{"formula": "Ni (Fm-3m, polycrystal, 5 K): Cr content at which the saturation magnetization of Ni at 5 K, falling linearly with added Cr, extrapolates to zero", "source": "experimental", "value [at.% Cr]": 12}